Energy gap
- Dy4GaSbS9: 2.58 eV
- La3GaS5O: 2.3 eV
- InGaS3: 2.73 eV
- ZnGa2Se4: 2.2 eV
- CuIn0.88Ga0.12Se2: 1.02 eV
- CuGaTe2: 1.23 eV